Band gap
- CsAgCl2: 4.17 eV
- CsPb2Cl1.77Br3.23: 3.91 eV
- Hg4BiSe2Cl5: 2.53 eV
- Cs3Bi2Cl9: 3.28 eV
- LaCl3: 7.0 eV
- Cs2UCl6: 3.17 eV
- Cs3Bi2Br6.75Cl2.25: 2.67 eV
- PbCl2: 4.88 eV
- Bi12O15Cl6: 2.54 eV
- Cs2SnCl4.86Br1.14: 4.03 eV